Experimental results

Zn(CrS2)2 (Fd-3m, powder, 2 K): Partial ordered Cr moment at 2 K belonging to the collinear order k = (1/2, 1/2, 0), one of three coexisting antiferromagnetic components (the others give 1.13 and 0.69 muB); not the full moment of a Cr atom | lab-measured | value 1.18 muB per Cr
Zn(CrS2)2 (Fd-3m, powder, 2 K): Partial ordered Cr moment at 2 K belonging to the helical order k = (0, 0, 0.79), one of three coexisting antiferromagnetic components (the others give 1.18 and 0.69 muB); not the full moment of a Cr atom | lab-measured | value 1.13 muB per Cr